Band gap
- MoO₃: 3.0 eV
- Lu0.5Dy0.5VO4: 3.64 eV
- Dy₂O₃: 5.0 eV
- Bi₂MoO₆: 2.7 eV